The bandgap is 0 eV for RuBe2, 0 eV for LuB2Ru3, 0 eV for NbRu3, 0 eV for B4Ru4Y, 1.5 eV for Pb9Sb8S21 and 2.57 eV for Ba2AlSbS5.